Table 5. Band gap of some solids
Material	$E_g$ (eV)
K₂Ce(PO₄)₂	2.46
Sr₃V₂O₈	3.75
CsZn0.25W1.75O6	3.5
LiNb₃O₈	3.71
Sm₄Se₃O₄	1.9
NdCrO₃	3.1
RbPbCO₃F	4.1
Ba₂YTaO₆	4.6
Y4O4Se2.83	1.28
TbO₂	2.0